RbCuZrS₃ is characterized by a band gap of around 1.44 eV.

RbCdCO₃F exhibits a band gap of 5.35 eV.

The accepted value for the band gap of Rb₃AuP₂Se₈ is 2.22 eV.

The conduction band of RbHfCuS₃ lies 1.7 eV above its valence band.